Laboratory data

## BaZrO3 (Pm-3m, powder): Temperature of the octahedral-tilting transition from cubic Pm-3m (above) to tetragonal I4/mcm (below) when 20% of the Ba in BaZrO3 is replaced by Ca (Ba0.8Ca0.2ZrO3); it rises with Ca content
Measured results
value: 225 degrees C